Table 8. Band gap of some solids
Material	E_g (eV)
CdIn2Se4 (α)	1.51
Ba4Ga4SnSe12	2.16
tantalum triselenide	0
K4Hf3Se14	2.02
BaZnSnSe4	1.88
Cs2SnP2Se6	2.06